The band gap of SrFBiS₂ (1.07 eV) is narrower than that of SrZnSnSe₄ (2.14 eV). Sr₂Co(BO₃)₂ is a wide-gap material whose band gap is 3.5 eV. Sr₃V₂O₈ has a 3.75 eV band gap. Ba0.5Sr0.5Nb2O6 (E_g = 3.4 eV) is a wide-gap material. SrIr₂ is a metal, with no band gap.